The conduction band of SnZr0.58Ti0.42Se3 lies 0.78 eV above its valence band.

How wide is the band gap in Pb2TiOF(SeO3)2Cl? It's about 3.34 eV.

Ti2In5 is a metallic conductor, and has no band gap.

Another example is lanthanum titanium trioxide (LaTiO3), with a band gap of about 0.2 eV.